By experiment, one obtains for Mn2GaCo (F-43m, polycrystal, 5 K) a saturation moment per atom of 0.505 μB.

Measurements on Mn2VGa (Fm-3m, polycrystal, 5 K) yield a saturation moment per atom of 0.45 μB.

Measurements on Co2TiSn (Fm-3m, L2_1 full Heusler) yield a saturation moment per atom of 0.4875 μB.

By experiment, one obtains for Fe0.25Co0.25Ni0.25Pd0.25 (Fm-3m, 50 K) a saturation moment per atom of 1.478 μB.

By experiment, one obtains for Co2HfSn (Fm-3m) a saturation moment per atom of 0.3925 μB.

Measurements on Eu2In (Pnma) yield a saturation moment per atom of 4.8 μB.

By experiment, one obtains for Fe0.329Co0.667Al0.004 (Im-3m, 5 K) a saturation moment per atom of 2.21 μB.

Measurements on Pr0.5Nd0.5Al2 (Fd-3m) yield a saturation moment per atom of 0.7967 μB.

By experiment, one obtains for GdOs2Zn20 (Fd-3m, cubic CeCr2Al20 type, 1.85 K) a saturation moment per atom of 0.3 μB.

Measurements on Ba2FeReO6 (Fm-3m) yield a saturation moment per atom of 0.306 μB.

Measurements on PrCo9Si4 (I4/mcm, 2 K) yield a saturation moment per atom of 0.2325 μB.

By experiment, one obtains for GdMn3.5Cr2.5Sn6 (P6/mmm, 4.2 K) a saturation moment per atom of 0.2077 μB.